The bandgap of Pd3B is 0 eV, as it is metallic. The bandgap of TaB2 is 0 eV, as it is metallic. For LuB2Ru3, the bandgap is zero. For Nb5SiB2, the bandgap is zero. YPt2B2C is a metal, with no bandgap. Ni3B is a metal (Eg = 0 eV). Ta7Fe3B8 is a metallic conductor, and has no bandgap. YCrB4 is characterized by a bandgap of about 0.2 eV. WB2 has a bandgap of 0 eV. It is a metal. The bandgap of Cr2B is 0 eV, as it is metallic.